Band gap
- Ca5Sb2(NH)2: 1.88 eV
- NH4H2PO4: 6.8 eV